Band-gap energy
- Tl2S5: 1.5 eV
- TlPbI3: 2.3 eV
- Tl3PS4: 2.2 eV
- Tl0.9In0.9Sn0.1Se2: 1.66 eV
- Tl2S: 1.2 eV
- PtTl2: 0 eV